Reported measurements

compound, source, value [1e-3 A per at.%]
"Ru (P63/mmc, film): Increase of the hcp (002) plane spacing (c/2) of Ru per at.% of Ru replaced by Pt (positive = expansion with Pt; printed as a decrease per at.% Ru); linear slope over the hcp Ru-Pt films, from pure Ru to about 40 at.% Pt or more", measured, 1.5